Reported measurements

compound & method & unit cell \\
\hline
H10C6N2O (P21/c, 298 K) & experiment & 9.1 Å³ per atom \\
Hg2P3Cl (C2/c) & experiment & a = 7.83 Å, b = 8.84 Å \\
Li2Si2O5 (Cc) & experiment & 11.4 Å³ per atom \\
KLi3GeO4 (P-1) & experiment & 11.6 Å³ per atom \\
FeSn2(CN)6 (P-3, powder) & experiment & a = 7.18 Å, c = 5.36 Å \\
YRh5 (P6/mmm) & experiment & a = 5.14 Å, c = 4.29 Å, 16.4 Å³ per atom \\
Mn2.9Pt0.1In (P-43m, cubic gamma-brass structure, 300 K) & experiment & a = 9.43 Å \\
SnP (I4mm) & experiment & a = 3.83 Å, c = 5.96 Å \\